La2CrO6 ($E_g$ = 2.39 eV) is a semiconductor. LaGdCuO4 is characterized by an energy gap of 1.8 eV. For LaAl3Pd2, the energy gap is zero. How wide is the energy gap in CuLa3GeS7? It's 2.57 eV. Lanthanum tribromide (LaBr3) possesses an energy gap of 5.3 eV. It takes around 1.1 eV to lift an electron across the energy gap of lanthanum vanadium trioxide (LaVO3). Ge5Ir3La2 has an energy gap of 0 eV. It is a metal. Lanthanum monotelluride has no energy gap: it is a metal. The energy gap of LaRhSn is 0 eV, as it is metallic. La3Ge2S8I possesses an energy gap of around 3.1 eV.